| Material | Eg (eV) |
|---|---|
| CsCu5S3 | 1.41 |
| ScMo6S8 | 0 |